HfO2
Bandgap: 5.8 eV

Lu0.5Ho0.5VO4
Bandgap: 3.68 eV